Some typical values of the energy gap are 2.63 eV for AgHgPS4, 2.71 eV for Ag5P(S2Cl)2, 0 eV for Ag5Pb2O6, 0.6 eV for AgBi3S5, 0 eV for NaAg2 and 0 eV for Ag0.25Zn0.75.